Measured properties

Experiment gives CePtSi3 (I4mm, 300 K) a unit cell of c = 9.607 Å. Experiment gives LuMn2O5 (Pbam) a unit cell of a = 7.172 Å, b = 8.407 Å, c = 5.655 Å, 10.65 Å³ per atom. Experiments find that CeRuSi3 (I4mm, 300 K) has a unit cell of a = 4.216 Å. Experiments find that LaFe4Sb12 (Im-3, powder) has a unit cell of a = 9.14 Å. Experiments find that TiFe0.96Al0.04 (Pm-3m) has a unit cell of a = 2.988 Å. Experiment gives Rb2Pd3Se4 (Fddd, powder) a unit cell of a = 6.353 Å, b = 11.076 Å, c = 27.092 Å. Experiments find that C18H10Cl2O2S2 (P-1, 130 K) has a unit cell of a = 3.861 Å, b = 8.825 Å, c = 11.232 Å. Experiment gives CsGdS2 (R-3m, 293 K) a unit cell of a = 4.117 Å, c = 24.041 Å, 29.41 Å³ per atom.